{"formula": "CeS (Fm-3m, at a low temperature, for Ce)", "source": "experimental", "ordered moment [μB]": 0.57}
{"formula": "Ba2PrRuO6 (P21/c, give or take 0.2, at 7 K, by neutron diffraction, for Ru)", "source": "experimental", "ordered moment [μB]": 2}
{"formula": "Fe3Sn (P63/mmc, for Fe)", "source": "experimental", "ordered moment [μB]": 2.2}
{"formula": "MgV2O4 (Fd-3m, the component along c, at a low temperature, by neutron diffraction, on a single crystal, for V)", "source": "experimental", "ordered moment [μB]": 0.47}
{"formula": "TbH3(CO2)3 (R3m, powder, for Tb, 1.5 K)", "source": "experimental", "ordered moment [μB]": 8.86}
{"formula": "U3As4 (I-43d, for U, 4 K)", "source": "experimental", "ordered moment [μB]": 1.85}
{"formula": "BaNi2(PO4)2 (R-3, for Ni, 4.2 K)", "source": "experimental", "ordered moment [μB]": 2}
{"formula": "DyIr2Si2 (I4/mmm, for Dy)", "source": "experimental", "ordered moment [μB]": 10}
{"formula": "TbB4 (P4/mbm, at 11 K, by neutron diffraction, on a single crystal, for Tb)", "source": "experimental", "ordered moment [μB]": 8.94}
{"formula": "Fe3N (P6322, powder, for Fe, 4.2 K)", "source": "experimental", "ordered moment [μB]": 2.2}
{"formula": "YMnO3 (P63cm, powder, for Mn, 10 K)", "source": "experimental", "ordered moment [μB]": 3.3}
{"formula": "Ba2CoWO6 (Fm-3m, powder, cubic double perovskite, rock-salt ordered, for Co, 2 K)", "source": "experimental", "ordered moment [μB]": 2}